| formula | unit cell, experimental |
|---|---|
| LaSr2Mn2O7 (I4/mmm, 295 K) | a = 3.875 Å, c = 19.971 Å |
| Ta0.247Hf0.75Nb0.003C0.97 (Fm-3m) | a = 4.59 Å |
| Ir0.86Cr0.14O2 (P42/mnm, 89 nm) | a = 4.482 Å, c = 3.118 Å |
| MgH4C4O6 (I222, 273 K) | a = 5.171 Å, b = 9.359 Å, c = 11.765 Å, 9.49 Å³ per atom |
| GdBO3 (C2/c, powder) | a = 11.497 Å, b = 6.64 Å, c = 9.68 Å |
| SrMg2 (P63/mmc) | a = 6.475 Å, c = 10.433 Å |
| LuNi5 (P6/mmm) | a = 4.832 Å |
| NaLa(RuO3)2 (Pnma, 300 K) | a = 5.5 Å, b = 7.783 Å, c = 5.513 Å |
| K11In6Bi9 (P-1) | 36.54 Å³ per atom |
| Sm2SbO2 (I4/mmm, 293 K) | c = 13.323 Å |
| Cs2PdC2 (P-3m1, powder) | a = 5.624 Å |
| BaBiSe3 (P212121) | a = 4.37 Å, b = 16 Å, c = 17.24 Å, 30.14 Å³ per atom |
| Na3PS4 (P-421c, 300 K) | a = 6.959 Å, c = 7.083 Å, 21.44 Å³ per atom |
| Li2ZnI4 (Pnma) | a = 14.828 Å, b = 8.56 Å, c = 7.012 Å, 31.79 Å³ per atom |
| Hf2Fe (Fd-3m) | a = 12.025 Å, 18.11 Å³ per atom |
| SnP (I4mm) | a = 3.831 Å, c = 5.963 Å |
| BaTm6Ge7O24 (P21/m, 298 K) | 13.91 Å³ per atom |
| Ba3CrN3H (P63/m, hexagonal, 200 K) | a = 8.027 Å, c = 5.624 Å |
| GaFe3N (Pm-3m, powder) | a = 3.797 Å |
| C10H6CdCl2N6S2 (P-1, 293 K) | 15.03 Å³ per atom |
| NaC2O5N2H5 (Cc, 293 K) | 10.01 Å³ per atom |
| C10H10KNO6 (P21/c, 100 K) | 10.06 Å³ per atom |
| C2H12ON14 (P2/c, 193 K) | 9.09 Å³ per atom |
| Nb0.969Cr2.031 (Fd-3m) | a = 6.986 Å |